Laboratory data

When Sr2CuWO6 (I4/m, polycrystal, calorimetric) is measured, the Debye temperature is 361 K. When Hg2Os2O7 (Fd-3m, cubic pyrochlore, calorimetric) is measured, the Debye temperature is 270.2 K. When SrSn4 (Cmcm, roughly, from the low-temperature heat capacity, on a single crystal) is measured, the Debye temperature is 170 K. Researchers measured La3Ni2B2N3 (I4/mmm, polycrystal, calorimetric) and found that its Debye temperature is 303 K. When Hf (P63/mmc, elastic) is measured, the Debye temperature is 240.1 K. When Ni3In (P63/mmc, calorimetric) is measured, the Debye temperature is 297 K. Researchers measured Pr2Ir2O7 (Fd-3m, polycrystal, calorimetric) and found that its Debye temperature is 436 K. Researchers measured CoSb3 (Im-3, from the speed of sound) and found that its Debye temperature is 307 K. Researchers measured Zn (P63/mmc, calorimetric) and found that its Debye temperature is 322 K. Researchers measured YbFe2Ge2 (I4/mmm, calorimetric) and found that its Debye temperature is 253 K. When BaRh2 (Fd-3m, calorimetric) is measured, the Debye temperature is 178 K. When Co1.3Fe0.7CrGa (F-43m, quaternary Heusler, LiMgPdSn type, calorimetric) is measured, the Debye temperature is 405 K. Researchers measured BaNi2As2 (C2/m, from the low-temperature heat capacity) and found that its Debye temperature is 250 K. When RuO2 (P42/mnm, calorimetric) is measured, the Debye temperature is 587 K. Researchers measured SrMoO4 (I41/a, calorimetric) and found that its Debye temperature is 373 K. When Fe0.108Ni0.892 (Fm-3m, elastic) is measured, the Debye temperature is 468 K. Researchers measured Mn3RhGe (P213, polycrystal, calorimetric) and found that its Debye temperature is 398 K. When Bi2Rh3Se2 (C2/m, polycrystal, calorimetric) is measured, the Debye temperature is 194 K. Researchers measured TaSe1.65Te0.35 (R3m, 3R polytype, calorimetric) and found that its Debye temperature is 184 K. Researchers measured Fe3O4 (Cc, calorimetric) and found that its Debye temperature is 539 K. When Fe0.997Ni1.003 (Fm-3m, elastic) is measured, the Debye temperature is 419 K. Researchers measured CdGeP2 (I-42d) and found that its Debye temperature is 340 K. When YPd2Pb (Fm-3m, calorimetric) is measured, the Debye temperature is 198 K. Researchers measured Fe (Im-3m, calorimetric) and found that its Debye temperature is 470.2 K.